{"formula": "TiCu4 (I4/m, nanostructure)", "source": "measured", "unit cell": "a = 5.86 Å, c = 3.65 Å"}
{"formula": "C10H8AgClN2 (C2/c, 298 K)", "source": "measured", "unit cell": "10.40 Å³ per atom"}
{"formula": "W0.5Os0.5B2 (P63/mmc)", "source": "measured", "unit cell": "a = 2.913 Å, c = 7.562 Å"}
{"formula": "C12H16Br2CuN4O2 (P-1, 130 K)", "source": "measured", "unit cell": "a = 3.927 Å, b = 8.034 Å, c = 12.376 Å"}
{"formula": "Eu2MgH6 (P-3m1, powder)", "source": "measured", "unit cell": "a = 5.506 Å, c = 4.101 Å"}
{"formula": "SrAl2Ge2 (P-3m1, trigonal CaAl2Si2-type, 200 K)", "source": "measured", "unit cell": "a = 4.216 Å, c = 7.443 Å"}
{"formula": "ZrVAl (P63/mmc, 295 K)", "source": "measured", "unit cell": "a = 5.303 Å, c = 8.67 Å"}
{"formula": "Mo4Gd2Al3C3 (C2/c, powder, monoclinic i-MAX, 300 K)", "source": "measured", "unit cell": "a = 9.582 Å, b = 5.544 Å, c = 14.103 Å"}
{"formula": "Sr(NiGe)2 (I4/mmm, powder)", "source": "measured", "unit cell": "a = 4.181 Å, c = 10.251 Å"}
{"formula": "Cr3Cu2SbSSe7 (Fd-3m)", "source": "measured", "unit cell": "a = 10.419 Å"}
{"formula": "Zr2CSe (P63/mmc, powder, 303 K)", "source": "measured", "unit cell": "a = 3.46 Å, c = 12.514 Å"}
{"formula": "Al0.88Cu0.94Fe0.18 (Pm-3m, 299 K)", "source": "measured", "unit cell": "a = 2.941 Å"}
{"formula": "Ca3.33Dy0.67Bi3 (I-43d, cubic anti-Th3P4, 200 K)", "source": "measured", "unit cell": "a = 9.554 Å"}
{"formula": "Sc5Si6Pd4 (Immm, 293 K)", "source": "measured", "unit cell": "a = 3.977 Å, b = 9.46 Å, c = 13.159 Å, 16.50 Å³ per atom"}
{"formula": "Tl2CdGeTe4 (I-42m)", "source": "measured", "unit cell": "a = 8.383 Å"}
{"formula": "Ba2Cu(PO4)2 (C2/m, powder, monoclinic)", "source": "measured", "unit cell": "a = 12.138 Å, b = 5.123 Å, c = 6.868 Å"}
{"formula": "Ti5Sn3 (P63/mcm)", "source": "measured", "unit cell": "a = 8.047 Å, c = 5.451 Å"}
{"formula": "NaMgH2C3O7 (P21/c, 290 K)", "source": "measured", "unit cell": "11.31 Å³ per atom"}
{"formula": "Ca3Si2O7 (P21/c)", "source": "measured", "unit cell": "13.51 Å³ per atom"}
{"formula": "Ag2Te3Mo3O16 (C2, 293 K)", "source": "measured", "unit cell": "14.22 Å³ per atom"}
{"formula": "NaCa9MnP7O28 (R3c)", "source": "measured", "unit cell": "a = 10.376 Å, c = 37.079 Å, 12.53 Å³ per atom"}
{"formula": "CaPdPb (Pnma, powder)", "source": "measured", "unit cell": "a = 7.306 Å, b = 4.658 Å, c = 8.226 Å"}
{"formula": "K2Na3InO4 (Pnnm)", "source": "measured", "unit cell": "a = 9.276 Å, b = 9.555 Å, c = 7.534 Å, 16.69 Å³ per atom"}
{"formula": "K4MgW3O12 (P-1, 293 K)", "source": "measured", "unit cell": "17.53 Å³ per atom"}